| Material | Band gap (eV) |
|---|---|
| CuPS3 | 2.2 |
| Zn0.1Cd0.9Te0.1S0.9 | 2.16 |
| Ba3In2O5Cu2S1.5Se0.5 | 1.65 |
| AgHgPS4 | 2.63 |